RuSi has a 0.26 eV bandgap.

B4LuRu4 has no bandgap: it is a metal.